CaHgPb (P63/mmc) was studied experimentally, and its unit cell equals a = 4.909 Å.
BaPdSi3 (I4mm, powder) was studied experimentally, and its unit cell equals c = 10.186 Å.